How wide is the band gap in Ag5SbS4? It's 1.6 eV.

AgZnPS4 is a semiconductor with a band gap of approximately 2.76 eV.

The band gap of AgInS2 (chalcopyrite) is 1.9 eV.

K2Ag2SnS4 exhibits a band gap of 2.66 eV.

Cu0.55Ag0.4InTe2 is a semiconductor whose band gap is about 0.89 eV.

What is the band gap of magnesium silver antimonide (MgAgSb)? It is 0.16 eV.